Band gap
- C8H22N2O20: 4.01 eV
- Zn(OH)F: 3.6 eV
- Cu(OH)Cl: 2.4 eV
- Bi2O2(OH)(NO3): 3.24 eV
- AgH3C4IN: 2.92 eV
- EuH2: 1.85 eV
- Mg2NiH4: 1.68 eV
- Ni(HO)2: 3.5 eV
- In(OH)3: 5.15 eV
- C26H16: 1.4 eV